| Compound | Gap (eV) |
|---|---|
| As₃Pd₅ | 0 |
| BaPd(SeO₃)₂ | 2.15 |
| PdSe₂ | 0.4 |
| YPd₃ | 0 |
| GePdYb | 0 |
| PdSc | 0 |